Ni3CuN
Band gap: 0 eV

thorium nitride chloride (ThNCl)
Band gap: 3.79 eV